How wide is the bandgap in NaBiMo1.5W0.5O8? It's approximately 3.13 eV. With a bandgap of about 2.67 eV, Cs3Bi2Br6.75Cl2.25 is a semiconductor. The valence and conduction bands of Bi2TeO5 are separated by approximately 3.21 eV. The bandgap in BiSBr amounts to around 1.88 eV. K0.5Bi0.5TiO3 is a wide-gap material. Its bandgap is about 3.01 eV. Bi2Se3 is a narrow-gap material whose bandgap is 0.27 eV. BiAgOS possesses a bandgap of approximately 1.5 eV. CeV2BiO8 is characterized by a bandgap of 1.69 eV. How wide is the bandgap in Cs3Bi2Cl9? It's approximately 3.28 eV. PbBi2Nb2O9 is characterized by a bandgap of around 2.88 eV.